Table 7. Energy gap of some solids
Material	E_g (eV)
BaMn2Sb2	0.41
Ba2TbBiO6	0.92
BaFe2As2	0
BaSe3	1.6
BaNbO(IO3)5	3.64
BaLa2ZnO5	4.7